Table 1. Band-gap energy of some solids
Material	$E_g$ (eV)
Pd₁₇Se₁₅	0
Pb0.94Ge0.06Se	0.28
Ba₂As₂Se₅	1.45
thallium arsenic selenide (Tl₃AsSe₃)	1.3
SnTe(PbSe)₄	0.14
RbCuZrSe₃	0.95